- AgInTe2 (I-42d, polycrystal): mean speed of sound (experimental) 1.704 km/s
- TeO2 (P43212, 303 K): mean speed of sound (experimental) 1.907 km/s
- Ca3Cr2Si3O12 (Ia-3d): mean speed of sound (experimental) 5.44 km/s
- SmS (Fm-3m): mean speed of sound (experimental) 2.8 km/s
- PbTe (Fm-3m): mean speed of sound (experimental) 1.924 km/s
- Ti (P63/mmc, polycrystal, 298 K): mean speed of sound (experimental) 3.539 km/s
- Ag8SnSe6 (Pmn21, polycrystal, 295 K): mean speed of sound (experimental) 1.533 km/s
- AgInTe2 (I-42d, polycrystal, 295 K): mean speed of sound (experimental) 1.691 km/s
- SnTePbSe (Fm-3m): mean speed of sound (experimental) 1.882 km/s
- MgSiO3 (Pnma, 300 K): mean speed of sound (experimental) 7.272 km/s
- Ba0.42Ni4Sb8.2Sn3.8 (Im-3, 98% dense, 295 K): mean speed of sound (experimental) 2.64 km/s
- Bi2Te3 (R-3m, powder, 20 K): mean speed of sound (experimental) 1.75 km/s
- KCu4Se3 (P4/mmm, polycrystal): mean speed of sound (experimental) 1.828 km/s
- NaAgGa6Te10 (R32, 95% dense, 295 K): mean speed of sound (experimental) 1.75 km/s
- FeCuS2 (I-42d, polycrystal, 97% dense): mean speed of sound (experimental) 2.831 km/s
- Ti (P63/mmc): mean speed of sound (experimental) 3.499 km/s
- Ag (Fm-3m): mean speed of sound (experimental) 1.817 km/s
- Hf3Ni(CuS4)2 (Fd-3m, 298 K): mean speed of sound (experimental) 2.242 km/s
- NaAlSi2O6 (C2/c): mean speed of sound (experimental) 5.578 km/s
- Mg2Si0.44Sn0.55Bi0.01 (Fm-3m, 295 K): mean speed of sound (experimental) 3.89 km/s
- Mg3Al2Si3O12 (Ia-3d): mean speed of sound (experimental) 5.589 km/s
- ZnFe2O4 (Fd-3m): mean speed of sound (experimental) 3.845 km/s
- Pb0.2Sn0.8Se0.2Te0.8 (Fm-3m): mean speed of sound (experimental) 2.013 km/s